The accepted value for the forbidden gap of Ti0.95Zr0.05O2 is about 2.81 eV. The forbidden gap in Zr₃N₄ (I-43d) amounts to 1.6 eV. The forbidden gap of IrSiZr is 0 eV, as it is metallic. For GeIrZr, the forbidden gap is zero. What is the forbidden gap of Zr₂Al? It has none, as it is a metal. Consider SnZr0.58Ti0.42Se3, which has a forbidden gap of approximately 0.78 eV.